Pb19As26S58 is known to have a band gap of 1.59 eV.

As3Pd5 is a metal (Eg = 0 eV).